Fe (Fm-3m, nanostructure): Wigner-Seitz radius of antiferromagnetic low-moment fcc Fe (precipitates in Cu), smaller than the 2.705 bohr of ferromagnetic high-moment films on Cu(001) | experimental | value 2.643 bohr